Bandgap
- zinc orthosilicate: 5.4 eV
- GaInO3: 3.3 eV
- lithium hexatitanate (Li2Ti6O13): 3.52 eV
- silver sulfate: 3.86 eV